Table 4. Energy gap of some solids
Material	$E_g$ (eV)
Hg₂Ta₂O₇	1.8
Sr₅Ta₄O₁₅	4.75
tantalum diselenide (TaSe₂)	0
tantalum phosphide	0
TaReSi	0
LiNb0.25Ta0.75O3	4.18